Ga0.938In0.062As0.059Sb0.941 and Rb₂InP₂S₇ have band gaps of 0.64 and 3.23 eV, respectively.

The band gap is 1.4 eV in Ba₂BiInSe₅, against 1.16 eV in CuInS1.2Se0.8.

It takes about 3.02 eV to lift an electron across the band gap of InGaZn₉O₁₂.

The conduction band of Ga1.8In0.2O3 lies 4.36 eV above its valence band.

The band gap in Ga0.85In0.15Se amounts to 1.89 eV.

Hg₅In₂Te₈ is a semiconductor. Its band gap is around 0.7 eV.

Indium(III) telluride (In₂Te₃) is known to have a band gap of 1.0 eV.

The valence and conduction bands of NaIn0.9Fe0.1O2 are separated by 2.8 eV.